Band gap
- praseodymium scandium oxide (PrScO3): 4.74 eV
- holmium orthoniobate (HoNbO4): 4.93 eV
- lanthanum orthoniobate (LaNbO4): 4.35 eV
- yttrium sesquioxide (Y2O3): 5.6 eV
- LaSbSe2O: 1.0 eV
- OV3Zr3: 0 eV